For potassium bismuthate (KBiO3), the gap is 2.04 eV.

For Ti4MnBi2, the gap is zero.

How wide is the gap in La0.92Bi1.08S3? It's 0.98 eV.

U3Bi4Ni3 is a narrow-gap material. Its gap is approximately 0.1 eV.

Dibismuth tritelluride has a gap of 0.15 eV.

It takes 2.7 eV to lift an electron across the gap of Bi0.5Y0.5VO4.

Bismuth tantalate (BiTaO4) ($E_g$ = 2.7 eV) is a semiconductor.

The conduction band of BaBiBS4 lies approximately 2.34 eV above its valence band.

LaBiSSeO is a semiconductor with a gap of 0.5 eV.

The gap of Ca3Pd4Bi8 is 0 eV, as it is metallic.